PrRu₄As₁₂ has a forbidden gap of 0 eV. It is a metal. What is the forbidden gap of LaRuSi₃? It has none, as it is a metal. Si₄P₄Ru's forbidden gap is 1.9 eV. URuGa is metallic, so its forbidden gap is 0 eV.